## GaAs (F-43m, 300 K): Initial slope dEg/dx of the band gap of GaAs1-xSbx at x = 0 and 300 K (negative: Sb narrows the gap), the linear term of the empirical fit Eg = 1.42 - 1.9x + 1.2x^2 eV for 0 < x < 0.3
Lab-measured results
value: -1.9 eV per unit Sb fraction x